ThTl3 is a metal, with no band gap.

Take the band gap of TlHgCl3 to be about 2.74 eV.

Going from thallium(I) sulfide to TlSbP2S6, the band gap rises from 1.2 eV to 2.34 eV.